The accepted value for the band gap of iron diphosphide is 0.37 eV. The band gap of CeFe₄P₁₂ (0.13 eV) is narrower than that of Ba₂FeSbS₅ (0.95 eV). YbFe₄Sb₁₂ is a metallic conductor, and has no band gap. Cuprous ferrite has a 1.5 eV band gap. For FeAgO₂, E_g = 1.82 eV.